The conduction band of K3Rb3Zn4Sn3Se13 lies about 2.6 eV above its valence band.

SnB2O3F2 is an insulator whose forbidden gap is 5.1 eV.

The forbidden gap of Ba2SnSe3F2 is 2.49 eV.

LiSn has no forbidden gap: it is a metal.

Cu2ZnSnS0.92Se3.08 is a semiconductor. Its forbidden gap is 1.19 eV.

It takes approximately 1.79 eV to lift an electron across the forbidden gap of Tl0.8In0.8Sn0.2Se2.